CuAlBr₂Cl₂ is known to have an energy gap of around 4.39 eV.

The accepted value for the energy gap of CuP₂ is 1.55 eV.